The bandgap of ScV0.1P0.9O4 is 4.24 eV.

For Ru2Sc, the bandgap is zero.

It takes about 2.1 eV to lift an electron across the bandgap of ZnSc2S4.

Scandium diboride (ScB2) is a metallic conductor, and has no bandgap.